Measured properties

InAs (F-43m): change of the melting point per unit of pressure, dT/dP (negative: pressure lowers it), from a melting curve followed to some tens of kbar by measurement -> value -4.3 K/kbar